BaTa2V2O11 and Sr3Sc2Cu2Se2O5 have bandgaps of 2.36 and 2.9 eV, respectively.

SrIrO3 is a metallic conductor, and has no bandgap.

Distrontium stannate exhibits a bandgap of 4.6 eV.

Strontium stannate (SrSnO3) is known to have a bandgap of around 4.16 eV.

SrBi2O6 and SrTi(PO4)2 have bandgaps of 1.93 and 3.6 eV, respectively.

SrRu2As2 is a metallic conductor, and has no bandgap.

The conduction band of Ba0.35Sr0.65Si2 lies 1.15 eV above its valence band.

Consider SrTa2O6 (orthorhombic), which has a bandgap of 4.4 eV.